Some typical values of the band gap are 0 eV for ThOs₃B₂, 0 eV for B₂Ru₃Th, 0 eV for VB, 7.08 eV for GdAl₃(BO₃)₄, 0 eV for HfB and 0 eV for W₂B.